formula	value (experimental) [MJ/m3]
Fe (Im-3m): Magnetoelastic coupling coefficient B2 of bulk bcc Fe: slope of the magnetic anisotropy energy density with shear strain, in f = B2(a1 a2 e6 + a1 a3 e5 + a2 a3 e4), with a the magnetization's direction cosines and e the engineering shear strains. Positive means that tensile strain along [111] raises the energy of magnetization along [111] relative to directions perpendicular to it	7.83